Experimental results

As measured, Er3Al5O12 (Ia-3d, 300 K) is found to have a thermal conductivity of 7.6 W/(m K).
LaSbSe2O (P4/nmm, polycrystal, 97% dense, 295 K) was studied experimentally, and its thermal conductivity equals 1.5 W/(m K).
Cu3SbSe3 (Pnma, 300 K) was studied experimentally, and its thermal conductivity equals 0.49 W/(m K).
LiInSe2 (Pna21, 295 K) was studied experimentally, and its thermal conductivity equals 4.9 W/(m K).
As measured, Ga2NiO4 (Fd-3m, 40 nm, 295 K) is found to have a thermal conductivity of 4 W/(m K).
Ca(HO)2 (P-3m1, along c, 298 K) was studied experimentally, and its thermal conductivity equals 1.94 W/(m K).
As measured, SrWO4 (I41/a, along c, at 303 K, by the laser flash method, on a single crystal) is found to have a thermal conductivity of 2.95 W/(m K).
CaZn2P2 (P-3m1, 295 K) was studied experimentally, and its thermal conductivity equals 3.3 W/(m K).
NaAg3S2 (Fd-3m, polycrystal, 96% dense, 300 K) was studied experimentally, and its thermal conductivity equals 0.45 W/(m K).
As measured, KMgBi (P4/nmm, in the basal plane, 300 K) is found to have a thermal conductivity of 3.4 W/(m K).
ZrIrSb (F-43m, polycrystal, 97% dense, 300 K) was studied experimentally, and its thermal conductivity equals 9.5 W/(m K).
As measured, BaGa2GeS6 (R3, in the basal plane, 298 K) is found to have a thermal conductivity of 0.91 W/(m K).
As measured, Ba0.995Ca0.995Na0.01Mg4Bi3.96 (P-3m1, subtracted, 295 K) is found to have a thermal conductivity of 1.1 W/(m K).
Al2O3 (R-3c, along c, 295 K) was studied experimentally, and its thermal conductivity equals 35.7 W/(m K).
BaCu2Te2 (Pnma, polycrystal, subtracted, 324 K) was studied experimentally, and its thermal conductivity equals 0.61 W/(m K).
Nb0.86CoSb (F-43m, subtracted, 323 K) was studied experimentally, and its thermal conductivity equals 4.9 W/(m K).
Yb2Si2O7 (C2/m, 295 K) was studied experimentally, and its thermal conductivity equals 4.45 W/(m K).
SiBiTe3 (R-3, subtracted, 320 K) was studied experimentally, and its thermal conductivity equals 0.84 W/(m K).
As measured, Ga2O3 (C2/m, along a, 295 K) is found to have a thermal conductivity of 11 W/(m K).
LuNi0.88Co0.12Sb (F-43m, subtracted, 300 K) was studied experimentally, and its thermal conductivity equals 3.4 W/(m K).
Cu4Sn7S16 (R-3m, polycrystal, 99% dense, subtracted, 295 K) was studied experimentally, and its thermal conductivity equals 0.78 W/(m K).
In0.53Ga0.47As (F-43m, 295 K) was studied experimentally, and its thermal conductivity equals 4.84 W/(m K).
As measured, MgCuP (Pnma, polycrystal, subtracted, 340 K) is found to have a thermal conductivity of 2.5 W/(m K).
NaCoO2 (R-3m, in the basal plane, 300 K) was studied experimentally, and its thermal conductivity equals 37 W/(m K).